How wide is the energy gap in CsSc(SeO3)2? It's 5.2 eV.

With an energy gap of approximately 0.34 eV, Tl4PbSe3 is a narrow-gap material.

Tl2Sn(AsSe3)2 possesses an energy gap of about 1.08 eV.

NdMo6Se8 has no energy gap: it is a metal.

With an energy gap of approximately 2.12 eV, Cs2ZnSn3Se8 is a semiconductor.

Cadmium phosphorus triselenide exhibits an energy gap of around 2.28 eV.

It takes around 1.92 eV to lift an electron across the energy gap of Cs2MgSn3Se8.

K2Ag2GeSe4's energy gap is approximately 2.0 eV.

Cd3Se3O10 has a wider energy gap (4.39 eV) than In4SnSe4 (1.6 eV).